Fe3Sc2Si5 has no band gap: it is a metal. Ba3Sc1.5In0.5O5Cu2S2 is a semiconductor. Its band gap is 2.8 eV.